Consider CsPb2Cl3.57Br1.43, which has a bandgap of around 4.1 eV. CsSn0.28Ge0.72Br3 is a semiconductor. Its bandgap is approximately 2.3 eV.